| Compound | Band gap (eV) |
|---|---|
| SrAl12O19 | 7.6 |
| Sr2MoO4 | 0 |
| Ag2SrSiS4 | 2.08 |
| Ba0.6Sr0.4TiO3 | 3.1 |